The valence and conduction bands of C₈H₂₂N₂O₂₀ are separated by 4.01 eV. For Ca₂ZnN₂, E_g = 1.6 eV. It takes about 6.18 eV to lift an electron across the band gap of CH₄N₂O. C₄H₄N₆O₅ is a semiconductor with a band gap of 2.45 eV.